The band gap of Na2Ga2SnS6 is 2.29 eV.

LaS0.108Se0.892F is a semiconductor. Its band gap is about 2.23 eV.

What is the band gap of SnS? It is 1.08 eV.

For CuGa3S5, the band gap is approximately 2.4 eV.

Another example is Gd2Ti2S2O5, with a band gap of around 1.88 eV.

The valence and conduction bands of GeS0.39Se0.61 are separated by about 1.33 eV.